Reported measurements

## CdS (P63mc): Pressure coefficient dEg/dP of the thermal band gap of wurtzite CdS, from intrinsic resistance isobars at two pressures up to 12.7 kbar; positive means the gap widens with pressure (4.0e-6 eV per bar, or 40 meV per GPa)
Measured results
value: 4 1e-6 eV/bar

## CdS (P63mc): Pressure coefficient dEg/dP of the band gap of wurtzite CdS up to 12.7 kbar, from the activation energy of intrinsic conduction at high temperature; positive means the gap widens under compression
Measured results
value: 4 1e-6 eV/bar

## CdS (P63mc): Pressure coefficient dEg/dP of the band gap of wurtzite CdS, from thermal gaps measured on two isobars near 1 and 12.7 kbar (positive means the gap widens under pressure)
Measured results
value: 4 1e-6 eV/bar

## GaS (P63/mmc, 77 K): Pressure coefficient dE/dP of the direct exciton of bulk GaS under hydrostatic pressure (not biaxial strain), up to 6 kbar at 77 K; negative means a redshift on compression; uncertainty 0.5
Measured results
value: -2 1e-6 eV/bar

## PbSe (Fm-3m, 4 K): Hydrostatic pressure coefficient dEg/dP of the direct L-point band gap of rock-salt PbSe at 4 K (negative: the gap narrows under compression)
Measured results
value: -8.7 1e-6 eV/bar